## Cs3SbO3 (P213, 293 K)
Measured results
unit cell: a = 9.137 Å, 27.24 Å³ per atom

## Sc3In (Pm-3m)
Measured results
unit cell: a = 4.46 Å

## Ag2AsS2 (Pc)
Measured results
unit cell: 21.05 Å³ per atom

## VTc (Pm-3m)
Measured results
unit cell: a = 3.025 Å, 13.84 Å³ per atom

## H4C2O (P-1, 100 K)
Measured results
unit cell: 9.04 Å³ per atom

## Li4BH10N3 (I213, 293 K)
Measured results
unit cell: a = 10.674 Å, 8.44 Å³ per atom

## CaC6O7N2H18 (C2/c, 213 K)
Measured results
unit cell: 8.73 Å³ per atom

## Cs2LiVO4 (Cmc21)
Measured results
unit cell: a = 6.105 Å, b = 12.226 Å, c = 8.155 Å